Laboratory data

| composition | value [Te atoms per formula unit], experimental |
|---|---|
| TiTe2 (P-3m1, powder): Highest Te content x in bulk TiSe(2-x)Te(x) at which the 2 × 2 × 2 charge-density-wave superlattice still forms on cooling (90% of the Te of TiTe2 replaced by Se); it is absent at x = 0.25 and in TiTe2 | 0.2 |